Some typical values of the band-gap energy are 3.2 eV for NbO₂F and 0 eV for Nb₃Te₄.